What is the gap of MnHg? It has none, as it is a metal. It takes about 1.6 eV to lift an electron across the gap of ErMnO3. Mn4Si7 has a 0.6 eV gap. The valence and conduction bands of Li2MnO3 are separated by about 2.17 eV.